InPt₃
Band gap: 0 eV

Pt₃Te₄
Band gap: 0 eV

Cu₃Pt
Band gap: 0 eV

CeInPt₄
Band gap: 0 eV

BaPt₂Sb₂
Band gap: 0 eV

PtCoO₂
Band gap: 0 eV

LaPtSi
Band gap: 0 eV

Nb₂Pt
Band gap: 0 eV

SrPt₃P
Band gap: 0 eV

PrPt₂B₂C
Band gap: 0 eV